Consider thulium orthovanadate, which has a bandgap of about 3.7 eV.

Barium divanadate (Ba2V2O7) is known to have a bandgap of 3.09 eV.

With a bandgap of 2.01 eV, SrNb2V2O11 is a semiconductor.

K2V3O8 is a semiconductor. Its bandgap is about 0.5 eV.